Ba2LaBiO6 is a semiconductor whose band gap is about 1.6 eV.

Barium monoaluminate (BaAl2O4) is known to have a band gap of 5.8 eV.

Sr2ZnTeO6 has a band gap of 4.14 eV.

Ceric oxide is a wide-gap material with a band gap of approximately 3.2 eV.